Mg3Pb3TeP2O14
Bandgap: 4.96 eV

BiZn2VO6
Bandgap: 2.4 eV

Bi2Mo0.94W0.06O6
Bandgap: 2.56 eV

Ba2ScTaO6
Bandgap: 4.66 eV